The band gap is 0.96 eV for AgInTe2, 0 eV for Ag2F, 1.2 eV for Ag2O and 2.32 eV for Ag2CdGeS4.